Gap
- Fe2TiO4: 2.12 eV
- Fe3Al: 0 eV
- Fe2Mo3O8: 1.0 eV
- BaFe2Se3: 0.25 eV